Band gap
- copper cadmium tin selenide: 0.94 eV
- K₃AgSn₃Se₈: 1.8 eV
- AgAlSnSe₄: 1.85 eV
- BaSn₅: 0 eV